Gap
- KZn2BO3Cl2: 6.39 eV
- KTaN2: 2.5 eV
- KCeSe4: 1.59 eV
- K2CsSb: 1.0 eV
- KSr4B3O9: 3.91 eV
- krypton (Kr): 11.61 eV